Measured properties

compound	unit cell (measured)
NaMn6Al3H42S2O38 (R-3)	a = 9.512 Å, c = 33.074 Å, 9.39 Å³ per atom
UB4Ru4 (I41/acd)	a = 7.459 Å, c = 14.986 Å, 11.58 Å³ per atom
BaLiBO3 (P21/c)	12.03 Å³ per atom
KAlO2 (Pbca, 300 K)	a = 5.439 Å, b = 10.924 Å, c = 15.456 Å, 14.35 Å³ per atom
Eu2Ga3Ir (P63/mmc, 293 K)	a = 5.678 Å, c = 8.691 Å, 20.23 Å³ per atom
FeH5C2SN2O3 (C2/c, 150 K)	11.28 Å³ per atom
LaNbO4 (C2/c)	a = 7.358 Å, b = 11.538 Å, c = 5.213 Å
BH9C6NOF3 (P21/c, 98 K)	9.22 Å³ per atom
La2CuGa12 (P4/nbm, powder, 295 K)	a = 6.176 Å, c = 15.366 Å
C7H10O5 (P21, 293 K)	8.64 Å³ per atom
C4S3N5 (P-1, 293 K)	14.26 Å³ per atom
Ni0.311Au0.689 (Fm-3m, nanostructure)	a = 3.94 Å
Sm2Ti2Sb2O3 (I4/mmm)	a = 4.032 Å, c = 20.15 Å
NaLiZnS2 (P-3m1)	a = 3.98 Å, c = 6.77 Å
Ba(BS2)2 (Cc)	a = 6.646 Å, b = 15.7 Å, c = 6.031 Å
H2C2NO (P21/c, 293 K)	9.65 Å³ per atom